The band gap is 0.7 eV for NaSn0.5Mn0.5S2, 0 eV for PdMn, 3.8 eV for Mn0.47Zn0.53SiN2, 0 eV for IrMn3, 0 eV for MnAl3 and 1.4 eV for TbMn2O5.